The forbidden gap is 1.6 eV in caesium antimonide, against 0.2 eV in Bi0.3Sb1.7Te3.

The forbidden gap of GST225 (0.5 eV) is narrower than that of AgSbO3 (ilmenite) (2.4 eV).

What is the forbidden gap of La4InSbS9? It is about 2.07 eV.

Consider Ca3AlSb3, which has a forbidden gap of around 0.65 eV.